Band gap
- Tc₂Zr: 0 eV
- CsCuZrS₃: 1.42 eV
- Zr0.75Nb0.25B2: 0 eV
- zirconium triselenide (ZrSe₃): 1.1 eV